Band-gap energy
- Mo4P3: 0 eV
- Cu3PS3Se: 2.06 eV
- Ni12P5: 0 eV
- CsPbPSe4: 2.08 eV